How wide is the band gap in Cu3SbSe4? It's 0.31 eV. The valence and conduction bands of InSb are separated by around 0.17 eV. The accepted value for the band gap of InAs0.4Sb0.6 is 0.1 eV. For La2Sb, the band gap is zero. The conduction band of SbSeBr lies about 1.84 eV above its valence band. Another example is Pb5Sb8S17, with a band gap of approximately 1.5 eV.